Task: give the experimental result for Na3AsH14SO10 (P21).
Answer: unit cell 10.1 Å³ per atom

Q: What unit cell has been measured for SrI2 (Pbca)?
A: a = 7.9 Å, b = 15.27 Å, c = 8.25 Å, 41.4 Å³ per atom.

Q: What unit cell has been measured for KLaP2S6 (P21/c, 169 K)?
A: 24.1 Å³ per atom.

Task: give the experimental result for Ca(FeP)2 (I4/mmm).
Answer: unit cell a = 3.85 Å, c = 9.98 Å

Task: give the experimental result for Sn0.956Pd2.972Cu0.072 (Pm-3m).
Answer: unit cell a = 3.97 Å

Task: give the experimental result for PrCuSeO (P4/nmm).
Answer: unit cell a = 4 Å, c = 8.73 Å

Task: give the experimental result for Fe2NiGa (F-43m, inverse Heusler, Hg2CuTi type).
Answer: unit cell a = 5.78 Å

Q: What unit cell has been measured for Li0.25Ag0.75GaSe2 (I-42d)?
A: a = 5.96 Å, c = 10.83 Å.

Task: give the experimental result for C4H8O5N2 (Pnma, 219 K).
Answer: unit cell a = 12.76 Å, b = 6.16 Å, c = 8.88 Å, 9.2 Å³ per atom

Q: What unit cell has been measured for TiAlAu (P63/mmc)?
A: a = 4.41 Å.

Q: What unit cell has been measured for MgSiO3 (R-3)?
A: a = 4.73 Å, c = 13.56 Å.

Task: give the experimental result for HoRh6Ge4 (P-6m2).
Answer: unit cell a = 7.14 Å, c = 3.79 Å